- SnS (Pnma, alpha-SnS, orthorhombic Pnma): band gap (experimental) 1.05 eV
- AgO (P21/c, upper end of a quoted experimental range): band gap (experimental) 1.1 eV
- AlAs (F-43m, 4 K): band gap (experimental) 2.23 eV
- Li2TiTeO6 (Pnn2): band gap (experimental) 3.67 eV
- CuGaSe2 (I-42d, nanostructure, optical absorption): band gap (experimental) 1.72 eV
- Y2O2S (P-3m1): band gap (experimental) 4.8 eV
- NbCu3Se4 (P-43m, powder, optical absorption): band gap (experimental) 2.14 eV
- Co0.6Ni0.4TiO3 (R-3, diffuse reflectance): band gap (experimental) 2.26 eV